Gap
- RbPb₂Cl₂Br₃: 3.62 eV
- SbSeBr: 1.84 eV